PbSnF4 has a wider band gap (3.5 eV) than RbSn2Br5 (3.08 eV). CuGaSnSe4 is a semiconductor whose band gap is about 1.42 eV. For SnS1.2Se0.8, Eg = 1.71 eV. CsSnBr2Cl is known to have a band gap of about 2.1 eV. UCu2Sn is a metal, with no band gap. CdSnSBr2 exhibits a band gap of around 2.72 eV. CuSm3GeS7 (Eg = 2.29 eV) is a semiconductor. SmTe (Eg = 0.63 eV) is a semiconductor. SmTaO4 has a 3.68 eV band gap.